Another example is CsInSn2Se6, with a forbidden gap of 1.78 eV.

The accepted value for the forbidden gap of LiH3(SeO3)2 is 4.9 eV.

Take the forbidden gap of ScCuS2 to be 2.05 eV.

Sc5Si3 has no forbidden gap: it is a metal.